Forbidden gap
- SnSe₂: 1.0 eV
- TlInSe₂: 1.21 eV
- BaZnSnSe₄: 1.88 eV
- Ba₂GaSe₄: 1.63 eV
- K₄GeSe₄: 2.46 eV
- Ga0.85In0.15Se: 1.89 eV